Table 7. Band gap of some solids
Material	$E_g$ (eV)
Pd5Te	0
LaPd3	0
BiPdSe	0
ScPdSi	0